[measured] SrLi2Nb2O7 (Cmcm): Rise of the ferroelectric ordering temperature (paraelectric Cmcm to the in-plane antiferroelectric, out-of-plane ferroelectric P21cn phase; about 217 K without Ca) per 1% of Sr replaced by Ca in Li2Sr1-xCaxNb2O7, for x from 0 to 0.2; positive means Ca raises the transition temperature: value = 6 K per % of Sr replaced by Ca